BaGe₃ has no bandgap: it is a metal.

Another example is barium orthoplumbate, with a bandgap of 1.7 eV.